| Material | E_g (eV) |
|---|---|
| U₆Ni | 0 |
| FeGa₅U | 0 |
| UCu₂Sn | 0 |
| UPd₂Si₂ | 0 |
| USbTe | 0 |
| UGa₂ | 0 |